Table 1. Band gap of some solids
Material	Eg (eV)
ScV0.5P0.5O4	3.46
YbVO4	3.79
Ti0.993V0.007O2	3.18
V3Ga	0